It takes 1.5 eV to lift an electron across the band gap of BaFe₂(PO₄)₂.

It takes 0.05 eV to lift an electron across the band gap of UFe₄P₁₂.

With a band gap of around 0.7 eV, In₃As₂P is a semiconductor.

Consider GaP, which has a band gap of 2.26 eV.

For CeZn₃P₃, $E_g$ = 0.37 eV.

The valence and conduction bands of Pb₃P₂S₈ are separated by 2.4 eV.